For Cu₃AsS₃, the forbidden gap is 1.0 eV.

Arsenic(III) selenide has a 2.1 eV forbidden gap.

Take the forbidden gap of barium manganese arsenide to be 0.86 eV.

The conduction band of PdPAs lies 0.45 eV above its valence band.